Reported measurements

[measured] KCeS2 (R-3m, powder, delafossite, rhombohedral, 0.072 K): magnetic order = antiferromagnetic
[measured] Pr2Ru2O7 (Fd-3m, of the Ru moments, with k = (0, 0, 0), at 1.5 K, by neutron diffraction, on a powder, for Ru): magnetic order = antiferromagnetic